Band gap
- Pb0.85Sn0.15Te: 0.11 eV
- Hg0.8Cd0.2Te: 0.17 eV